Band gap
- Pb₉Sb₂₂S₄₂: 1.48 eV
- hexaindium heptasulfide (In₆S₇): 0.64 eV
- Mn₂As₄H₃₂S₁₆N₈: 2.31 eV
- NbS₂Cl₂: 1.89 eV
- mercury indium sulfide (HgIn₂S₄): 2.0 eV
- SnS0.8Se1.2: 1.53 eV